AgI (wurtzite) possesses a bandgap of about 3.0 eV.

For AgAlP2Se6, Eg = 2.42 eV.

Ag2In2SiSe6 is characterized by a bandgap of 1.68 eV.

Silver aluminum telluride is a semiconductor with a bandgap of 2.27 eV.

The bandgap in Eu3Ag2Ge2Se8 amounts to 2.0 eV.

Silver bismuth selenide (AgBiSe2)'s bandgap is 0.6 eV.

The bandgap of Ag5SbS4 (1.6 eV) is narrower than that of K3AgSn3Se8 (1.8 eV).

For Ag2S (monoclinic), the bandgap is 1.0 eV.

Cs1.96K0.04AgBiBr6 (Eg = 1.75 eV) is a semiconductor.